Reported measurements

Experiment gives LiAuF4 (P2/c) a unit cell of a = 4.853 Å, b = 6.343 Å, c = 10.044 Å.
Experiment gives Ru7B3 (P63mc, hexagonal Ru7B3) a unit cell of a = 7.467 Å, c = 4.713 Å.